According to lab measurements, CuCl (F-43m) has a unit cell of a = 5.42 Å, 19.90 Å³ per atom. In the laboratory, C5H6N3Cl (P21/c, 296 K) shows a unit cell of 10.99 Å³ per atom. In the laboratory, C48H26N14 (P-1, 100 K) shows a unit cell of a = 7.821 Å, b = 9.754 Å, c = 13.265 Å. In the laboratory, ErCoH8C6N6O4 (Cmcm, 100 K) shows a unit cell of a = 7.284 Å, b = 12.584 Å, c = 13.462 Å, 11.86 Å³ per atom.